LaIrAs
Gap: 0 eV

BaIrO3
Gap: 0.15 eV

LaIrGe3
Gap: 0 eV

Y2Ir2O7
Gap: 0.4 eV

EuIr2
Gap: 0 eV

KTiNbO5
Gap: 3.6 eV